Ca5MnPb3 has no bandgap: it is a metal. What is the bandgap of Pb3Se2Br2? It is 1.48 eV. The accepted value for the bandgap of PbBi2O6 is approximately 1.92 eV. TlPb2Br3I2 is characterized by a bandgap of about 2.53 eV. The bandgap of RbPb2Br5 is 3.51 eV. The conduction band of Pb4SCl6 lies approximately 2.5 eV above its valence band. Take the bandgap of Tl4PbI6 to be approximately 2.35 eV. Pb3.0SBr1.2I2.8 is a semiconductor with a bandgap of about 2.26 eV. Lead magnoniobate (Pb3MgNb2O9) has a 3.41 eV bandgap. Lead bromide is a wide-gap material with a bandgap of 4.23 eV.